| Material | Band gap (eV) |
|---|---|
| CuY₃GeS₇ | 2.12 |
| CuInGeSe₄ | 1.26 |
| AgGaGe₂Se₆ | 2.15 |
| CdGeP₂ | 1.8 |
| Cd₄GeSe₆ | 1.77 |
| Ag₂BaGeS₄ | 2.12 |
| K₂Hg₃Ge₂S₈ | 2.7 |
| Cu0.59Ga0.575Ge0.42S2 | 2.41 |
| Na₂ZnGe₂Se₆ | 2.36 |
| Bi₄Ge₃O₁₂ | 4.1 |